How wide is the band gap in Tl4PbI6? It's around 2.35 eV.

CsPb2Br5 is a wide-gap material. Its band gap is 3.4 eV.

The band gap is 3.71 eV in H4Pb3C4Br4O4, against 1.48 eV in Pb9Sb22S42.

Pb2V3Se5O18 (E_g = 3.14 eV) is a wide-gap material.

Pb14As6S23 is a semiconductor with a band gap of 1.38 eV.